For SrCdSiS4, Eg = 3.61 eV. GdRh2Si2 has a gap of 0 eV. It is a metal. SmPt2Si2 is metallic, so its gap is 0 eV. Si0.096Ge0.882Sn0.022 possesses a gap of around 0.74 eV.